Reported measurements

## YB2Pd2C (I4/mmm)
Measured results
unit cell: c = 10.81 Å

## Ba5Nb4O15 (P-3m1, 298 K)
Measured results
unit cell: a = 5.795 Å, c = 11.788 Å, 14.28 Å³ per atom

## La1.67Ca0.33NiO4 (I4/mmm, powder, tetragonal K2NiF4-type, 300 K)
Measured results
unit cell: a = 3.822 Å, c = 12.594 Å

## LaZn5 (P6/mmm, 296 K)
Measured results
unit cell: a = 5.465 Å, c = 4.257 Å, 18.36 Å³ per atom

## NiWO4 (P2/c)
Measured results
unit cell: 10.65 Å³ per atom

## Be4Si2H2O9 (Cmc21)
Measured results
unit cell: a = 8.713 Å, b = 15.268 Å, c = 4.568 Å, 8.94 Å³ per atom

## CdAu (Pmma)
Measured results
unit cell: a = 4.764 Å, b = 3.154 Å, c = 4.864 Å, 18.27 Å³ per atom

## Ho3CrB7 (Cmcm)
Measured results
unit cell: a = 3.422 Å, b = 15.714 Å, c = 9.303 Å, 11.37 Å³ per atom

## Eu2Te4O11 (C2/c)
Measured results
unit cell: 14.77 Å³ per atom

## CHON (C2/c, 293 K)
Measured results
unit cell: 9.46 Å³ per atom

## Cs2CdI4 (P21/m)
Measured results
unit cell: a = 7.827 Å, b = 8.397 Å, c = 11.05 Å

## YBa2Cu3.95Li0.05O8 (Cmmm)
Measured results
unit cell: a = 3.868 Å

## W0.4Ru0.6B2 (P63/mmc)
Measured results
unit cell: a = 2.903 Å, c = 7.467 Å

## Ti0.50Fe0.49V0.01 (Pm-3m, B2 (CsCl type))
Measured results
unit cell: a = 2.982 Å

## Ti0.94Gd0.06O2 (I41/amd, nanostructure)
Measured results
unit cell: a = 3.8 Å, c = 9.487 Å

## FeO (R-3m, 10 K)
Measured results
unit cell: a = 3.037 Å, c = 7.553 Å, 10.05 Å³ per atom

## Fe2.19Ti0.81O4 (Fd-3m)
Measured results
unit cell: a = 8.506 Å

## LaNi4Al (P6/mmm)
Measured results
unit cell: a = 5.055 Å, c = 4.064 Å

## KAu5 (P6/mmm)
Measured results
unit cell: a = 5.663 Å, c = 4.483 Å, 20.75 Å³ per atom

## Ti7.072Nb2.928 (Im-3m, 295 K)
Measured results
unit cell: a = 3.298 Å

## Zr0.786Ti0.214O2 (P21/c)
Measured results
unit cell: a = 5.112 Å, b = 5.134 Å, c = 5.322 Å

## C18H4F10N2O (P1, 293 K)
Measured results
unit cell: 12.02 Å³ per atom

## ZnCu2Ni (P4/mmm)
Measured results
unit cell: a = 3.635 Å, c = 3.635 Å

## K3Cu3AlO2(SO4)4 (P-1, triclinic)
Measured results
unit cell: a = 4.934 Å, b = 11.923 Å, c = 14.578 Å